Gd4Ti(SeO)4
Forbidden gap: 0.38 eV

LaOBiS2
Forbidden gap: 1.0 eV

Ba0.6Sr0.4TiO3
Forbidden gap: 3.1 eV

GaInO3
Forbidden gap: 3.3 eV

U3F12(H2O)
Forbidden gap: 3.8 eV

zirconium titanate
Forbidden gap: 3.65 eV